composition, source, value [at.% of Mg]
"MgB2 (P6/mmm, polycrystal): Solubility limit of Ru on the Mg site of MgB2 sintered at 800 °C: the largest share of Mg that Ru replaces, where Tc stops falling (energy-dispersive spectroscopy gives slightly over 1 at.%); a second phase appears from this limit on", experimental, 1.5